The forbidden gap is 4.05 eV in Mg(SbO3)2, against 1.5 eV in Sm2Mn3Sb4S12.

LaAgSb2 has no forbidden gap: it is a metal.

Lanthanum diantimonide (LaSb2) is a metallic conductor, and has no forbidden gap.